Ba0.5Sr0.5Nb2O6 has a gap of 3.4 eV. NaBa4Ge3S10Cl is characterized by a gap of 3.49 eV. The gap of Ba5Ta4O15 is 3.9 eV. BaLa2ZnO5 ($E_g$ = 4.7 eV) is a wide-gap material. BaZnSnSe4 is a semiconductor with a gap of 1.88 eV. Ba2ZrTiO6 exhibits a gap of 3.3 eV.